For antimony sulfide bromide, the band gap is 2.22 eV.

Lithium bromide is an insulator. Its band gap is about 7.6 eV.

CsPbBr0.6Cl2.4 exhibits a band gap of around 2.79 eV.

How wide is the band gap in caesium bromide (CsBr)? It's about 7.3 eV.

Hg3AsSe4Br is a semiconductor whose band gap is 2.1 eV.

Pb7S2Br10 is characterized by a band gap of 2.0 eV.